Experimental results

| formula | unit cell, measured |
|---|---|
| SmBe13 (Fm-3c, powder, NaZn13-type cubic, 300 K) | a = 10.31 Å |